Mn2Ga is a metallic conductor, and has no band gap.

Mn5SiB2 is a metal (Eg = 0 eV).

What is the band gap of MnHg? It has none, as it is a metal.

Li2MnO3 (Eg = 2.17 eV) is a semiconductor.

How wide is the band gap in Ca3Mn2O7? It's 1.29 eV.

It takes 1.6 eV to lift an electron across the band gap of Tl2Mn2O7.

Mn2CoGa has no band gap: it is a metal.

Manganese monosilicide (MnSi) has no band gap: it is a metal.

For manganese phosphorus trisulfide, the band gap is about 3.0 eV.

The conduction band of Na8Mn2(Ge2Se6)2 lies approximately 1.95 eV above its valence band.